What is the bandgap of UNi2Ge2? It has none, as it is a metal.

The bandgap of BaNi2As2 is 0 eV, as it is metallic.

Going from KNiF3 to Ne, the bandgap rises from 6.2 eV to 21.58 eV.

Nd2Sn2O7 is known to have a bandgap of about 3.5 eV.

NdInO3 is a wide-gap material. Its bandgap is 4.13 eV.